Bi5O7I is a semiconductor whose band gap is 2.59 eV. LiNb0.75Ta0.25O3 is characterized by a band gap of 4.1 eV. The accepted value for the band gap of Bi2Pd(SeO3)4 is around 2.06 eV. The valence and conduction bands of Zn2GeO4 are separated by about 4.68 eV.